The accepted value for the band gap of Be0.6Zn0.4O is around 5.01 eV. The valence and conduction bands of zinc orthosilicate (Zn2SiO4) are separated by 5.4 eV. Zinc diarsenide (ZnAs2) has a 0.92 eV band gap. E_g(Ba2La2Zn(WO6)2) = 3.75 eV. ZnCaOS is a wide-gap material whose band gap is 3.7 eV. The band gap in Zn0.5Mg0.5Ga2O4 amounts to 4.75 eV. For Zn2In2S5, E_g = 2.62 eV. Take the band gap of SrZnSiSe4 to be 1.93 eV. E_g(MgZn3Te4) = 2.4 eV. The band gap in Cu1.97Zn0.98Ge0.09Si0.93Se4 amounts to 2.04 eV.